Experimental results

formula & method & unit cell \\
\hline
YbC6 (P63/mmc, stage-1 graphite intercalation compound, A-alpha-A-beta stacking) & experiment & a = 4.32 Å, c = 9.14 Å \\
YAsS (Pnma, powder) & experiment & a = 16.89 Å, b = 3.81 Å, c = 3.84 Å \\
Na3WClO4 (P4/nmm, 293 K) & experiment & a = 7.52 Å, c = 5.36 Å, 16.8 Å³ per atom \\
ZnV2O6 (C2/m, powder, monoclinic ambient phase, 300 K) & experiment & a = 9.27 Å, b = 3.52 Å, c = 6.59 Å \\
CuInCr4S8 (F-43m, powder, A-site ordered cubic spinel, 300 K) & experiment & a = 10.06 Å \\
SmCoO3 (Pm-3m) & experiment & a = 3.75 Å, 10.5 Å³ per atom \\
C5H2Br2N (Cc, 110 K) & experiment & 15.2 Å³ per atom \\
LuRh4B4 (I41/acd) & experiment & a = 7.45 Å, c = 14.81 Å \\